Tb2Mo3Si4 is a metal, with no band gap.

EuCo2Si2 is a metal (Eg = 0 eV).

The band gap in copper zinc silicon sulfide (Cu2ZnSiS4) amounts to 3.04 eV.

Ba8Si46 is metallic, so its band gap is 0 eV.

It takes approximately 1.68 eV to lift an electron across the band gap of Ag2In2SiSe6.

SrAlSi is metallic, so its band gap is 0 eV.